| Material | Gap (eV) |
|---|---|
| Os2Lu | 0 |
| PdPAs | 0.45 |
| W3P | 0 |
| SrSn(PO4)2 | 3.76 |
| CoP3 | 0.43 |
| LiNiPO4 | 5.1 |